Band gap
- CsIn0.33W1.67O6: 3.5 eV
- Cs4HgSe4HO0.5: 1.7 eV
- Li0.031Ni0.969O: 3.84 eV
- Ti(SnO2)2: 1.5 eV
- PbFe0.5Nb0.5O3: 2.67 eV
- TmV2BiO8: 2.61 eV
- strontium pyrotantalate (Sr2Ta2O7): 4.6 eV
- dibismuth tetroxide: 2.0 eV
- Pr4Se3O4: 1.87 eV
- Sr2TiO3F2: 3.36 eV